Experimental results

compound & method & value [kJ/mol of formula units] \\
\hline
Ag3AsS3 (R3c): Symmetric regular-solution parameter W for As-Sb mixing in Ag3As(1-x)Sb(x)S3 at 350-400 C, where the excess Gibbs energy of mixing per formula unit is W x(1-x) relative to Ag3AsS3 and Ag3SbS3 (positive: mixing costs energy; uncertainty 0.60) & experiment & 6 \\